Cu₂ZnSiS₄ is a wide-gap material. Its bandgap is 3.04 eV. Going from Cu₂Te to EuCu₂SiS₄, the bandgap rises from 1.04 eV to 2.36 eV. Mg₂Cu is a metallic conductor, and has no bandgap. Going from CuCd₂InSe₄ to Sr₂Cu(ClO)₂, the bandgap rises from 1.05 eV to 2.0 eV.